Experimental results

[experimental] CuBi0.95Pb0.05TeO (P4/nmm): unit cell = a = 4.041 Å, c = 9.582 Å
[experimental] Si0.08Ge0.92 (P63/mmc): unit cell = a = 3.979 Å, c = 6.554 Å
[experimental] KCrF3 (I4/mcm, powder, tetragonal perovskite, 300 K): unit cell = a = 6.046 Å, c = 8.023 Å
[experimental] Cs2SiAs2 (Ibam): unit cell = a = 7.571 Å, b = 14.425 Å, c = 6.42 Å, 35.06 Å³ per atom
[experimental] ZrC (Fm-3m, polycrystal, 97.3% dense): unit cell = a = 4.696 Å
[experimental] FeSe2 (Pnnm): unit cell = a = 4.8 Å, b = 5.782 Å, c = 3.583 Å, 16.58 Å³ per atom
[experimental] EuVO4 (I41/amd, powder): unit cell = a = 7.21 Å, c = 6.36 Å
[experimental] FePSe3 (R-3, powder, trigonal layered MPX3, hexagonal setting, 300 K): unit cell = a = 6.26 Å, c = 19.8 Å
[experimental] NdMn4.5Fe1.5Ge6 (P6/mmm, 30 K): unit cell = a = 5.191 Å
[experimental] Gd3Pd6Sb5 (Pmmn): unit cell = a = 4.397 Å, b = 13.293 Å
[experimental] Fe3P2O8 (P21/c): unit cell = 11.57 Å³ per atom
[experimental] Eu2O3 (C2/m, monoclinic B-type, C2/m setting): unit cell = a = 14.12 Å
[experimental] SrGe3 (I4/mmm, powder, 293 K): unit cell = a = 7.787 Å, c = 12.062 Å
[experimental] NiSe2 (Pa-3): unit cell = a = 5.963 Å
[experimental] TlCaZrF7 (Cmcm, powder): unit cell = a = 6.868 Å
[experimental] Na5Y(WO4)4 (I41/a, powder, 300 K): unit cell = a = 11.436 Å, c = 11.341 Å
[experimental] LaCd (Pm-3m): unit cell = a = 3.9 Å, 29.66 Å³ per atom
[experimental] Ti3Si0.25Ge0.75C2 (P63/mmc): unit cell = c = 17.796 Å
[experimental] Rb2MnCl6 (Fm-3m): unit cell = a = 9.838 Å, 26.45 Å³ per atom
[experimental] As2S2O9 (Pc): unit cell = 14.13 Å³ per atom
[experimental] Sr11InSb9 (Iba2, 120 K): unit cell = a = 12.389 Å, b = 13.1 Å, c = 17.497 Å, 33.80 Å³ per atom
[experimental] Ag0.05Sb0.05Pb0.9Te (Fm-3m, rocksalt, Ag/Sb/Pb disordered on 4a, 298 K): unit cell = a = 6.459 Å
[experimental] EuErCuTe3 (Cmcm, orthorhombic KZrCuS3 type, Cmcm setting, 293 K): unit cell = a = 4.309 Å, b = 14.309 Å, c = 11.196 Å
[experimental] Sm7F12Cl2 (P-6): unit cell = a = 10.045 Å, c = 3.947 Å